Reported measurements

C10H5Cl2NO2 (P-1, 173 K) | measured | unit cell 11.82 Å³ per atom
LiBeH5N2F4 (Pna21) | measured | unit cell a = 9.811 Å, b = 8.88 Å, c = 5.139 Å, 8.61 Å³ per atom
C13H8Br2O (Ccc2, 293 K) | measured | unit cell a = 7.397 Å, b = 26.703 Å, c = 6.059 Å, 12.47 Å³ per atom
LuCuSi (P63/mmc) | measured | unit cell a = 4.13 Å, c = 7.04 Å, 17.33 Å³ per atom
Re3N (P-6m2, powder) | measured | unit cell c = 7.152 Å
HoAu3 (Pmmn) | measured | unit cell a = 4.966 Å, b = 6.06 Å, c = 5.086 Å, 19.13 Å³ per atom
AsH2SNF10 (P-1, 100 K) | measured | unit cell 11.99 Å³ per atom
Ba2InReO6 (Fm-3m) | measured | unit cell a = 8.258 Å
C7H13ClN2O (P-1) | measured | unit cell 9.50 Å³ per atom
RbTbS2 (R-3m) | measured | unit cell a = 4.08 Å, c = 22.874 Å
YbAs (Fm-3m) | measured | unit cell a = 5.698 Å, 23.12 Å³ per atom
Na2Sn(OH)6 (R-3) | measured | unit cell a = 5.951 Å, c = 14.191 Å